Experimental results

[experimental] Au (Fm-3m): Slope dP/dTm of gold's melting line, the hydrostatic pressure needed to raise the melting point by 1 K, from a linear fit to melting points measured between 1 and about 2000 bar; positive means that the melting point rises under compression: value = 178 bar/K